{"formula": "KSbP2Se6 (P21)", "source": "experimental", "unit cell": "27.52 Å³ per atom"}
{"formula": "InH5C5Br3N (Pbca, 123 K)", "source": "experimental", "unit cell": "a = 11.295 Å, b = 13.633 Å, c = 13.277 Å, 17.04 Å³ per atom"}
{"formula": "V0.33Ta0.67Se2 (P-3m1)", "source": "experimental", "unit cell": "c = 6.15 Å"}
{"formula": "Y2O3 (Ia-3, nanostructure)", "source": "experimental", "unit cell": "a = 10.616 Å"}
{"formula": "Nb3Rh0.95Au0.05 (Pm-3n)", "source": "experimental", "unit cell": "a = 5.137 Å"}
{"formula": "Pr2ScNbO7 (Fd-3m)", "source": "experimental", "unit cell": "a = 10.559 Å"}
{"formula": "BaEr2ZnO5 (Pnma, powder)", "source": "experimental", "unit cell": "a = 12.298 Å, b = 5.694 Å, c = 7.045 Å"}
{"formula": "KLaSe2 (R-3m, 300 K)", "source": "experimental", "unit cell": "a = 4.405 Å"}